Consider CuInS1.2Se0.8, which has a gap of about 1.16 eV.

La3GaS5O possesses a gap of 2.3 eV.

ZnSc2S2.8Se1.2 is known to have a gap of around 1.83 eV.

PbTe0.6Se0.35S0.05 possesses a gap of 0.31 eV.

Ba3In2O5Cu2S1.5Se0.5 is characterized by a gap of 1.65 eV.

MnPS3 is a semiconductor. Its gap is 3.0 eV.

KThCuS3 has a 2.95 eV gap.

ZrSiS is metallic, so its gap is 0 eV.

Consider PdPS, which has a gap of approximately 1.4 eV.

Another example is Ag5P(S2Cl)2, with a gap of 2.71 eV.